Some typical values of the band gap are 0.3 eV for Pr0.5Sr0.5MnO3, 0 eV for Mn2Ga, 1.6 eV for erbium manganite (ErMnO3) and 2.19 eV for Cs2MnP2Se6.